Sr2MgSi2O7 (E_g = 7.0 eV) is an insulator. Cu2O is a semiconductor whose band gap is around 2.1 eV. Gd3Sc2Ga3O12's band gap is 6.4 eV. Y3Sc2Al3O12 has a band gap of around 6.0 eV.